Experimental results

Dy2Ni3Si5 (Ibam, of the Dy moments, by magnetic measurements, at low temperature, for Dy) | lab-measured | magnetic order antiferromagnetic
CePtGe (Pmmn, at low temperature) | lab-measured | magnetic order antiferromagnetic
LiFeW2O8 (C2/c, in a cycloidal pattern, at 5 K, by neutron diffraction, on a powder) | lab-measured | magnetic order antiferromagnetic
CePtIn (P-62m, down to 0.05 K) | lab-measured | magnetic order none
Eu2Ir2O7 (Fd-3m, cubic pyrochlore, 7 K) | lab-measured | magnetic order antiferromagnetic
LiEu4(BN2)3 (Im-3m, by magnetic susceptibility) | lab-measured | magnetic order ferromagnetic
CrCuSe2 (R3m, of the Cr moments, by neutron scattering, on a powder, at low temperature, for Cr) | lab-measured | magnetic order antiferromagnetic
Ge2Pd2U (I4/mmm, a longitudinal wave with k = (0, 0, 0.748), at 4.2 K, by neutron diffraction, on a polycrystal) | lab-measured | magnetic order antiferromagnetic
La0.35Ce0.65Co2P2 (I4/mmm, ThCr2Si2-type) | lab-measured | magnetic order antiferromagnetic
La3MnBi5 (P63/mcm, by magnetisation and heat capacity, on a single crystal) | lab-measured | magnetic order antiferromagnetic
Cr2CuTe4 (Fd-3m, of the Cr moments, for Cr) | lab-measured | magnetic order ferromagnetic
EuAuSb (P63/mmc, in an incommensurate helix of ferromagnetic layers, at 1.6 K, by neutron diffraction, on a single crystal) | lab-measured | magnetic order antiferromagnetic
CsCoO2 (Cmce, with ferromagnetic Co–Co dimers antiparallel to their neighbours, at 300 K, by neutron powder diffraction) | lab-measured | magnetic order antiferromagnetic
Ba3MnSb2O9 (C2/c, monoclinic triple perovskite) | lab-measured | magnetic order antiferromagnetic
HoZn2 (Imma, in a sinusoidally modulated pattern, at 4.2 K, by neutron diffraction, on a powder) | lab-measured | magnetic order antiferromagnetic
CrPS4 (C2, monoclinic layered) | lab-measured | magnetic order antiferromagnetic
CrAu4 (I4/m, with ferromagnetic chains coupled antiferromagnetically) | lab-measured | magnetic order antiferromagnetic
Ge3Np (Pm-3m, down to 1.7 K, by Mössbauer spectroscopy) | lab-measured | magnetic order none
BaLa2MnS5 (I4/mcm, in a collinear pattern, at 7 K, by neutron diffraction, on a powder) | lab-measured | magnetic order antiferromagnetic
CeRh2As2 (P4/nmm, in an A-type pattern with an incommensurate modulation, by nuclear quadrupole resonance, on a single crystal) | lab-measured | magnetic order antiferromagnetic
UGeTe (I4/mmm, down to 4.2 K, by magnetic measurements) | lab-measured | magnetic order antiferromagnetic
UCo2Ge2 (I4/mmm, of the U moments, k = (0, 0, 1), at low temperature, for U) | lab-measured | magnetic order antiferromagnetic
CePt (Cmcm) | lab-measured | magnetic order ferromagnetic
MnWO4 (P2/c, wolframite, monoclinic) | lab-measured | magnetic order antiferromagnetic